Table 8. Band gap of some solids
Material	Eg (eV)
CeCo9Si4	0
Mo5Si3	0
Ce5Si3	0
Ce6Si4S17	2.56
LiSi2N3	6.4
SiP	1.71